Measured properties

- NaCl (Fm-3m, powder): Approximate pressure at which rocksalt NaCl transforms reversibly to the CsCl type at room temperature; the CsCl type is stable above it: value (experimental) 300 kbar
- CuSe (P63/mmc, powder, 298 K): Pressure above which klockmannite CuSe is unstable at 298 K and decomposes into Cu3Se2 and pyrite-type CuSe2 (a phase-equilibrium limit, not a change of structure at fixed composition): value (experimental) 5 kbar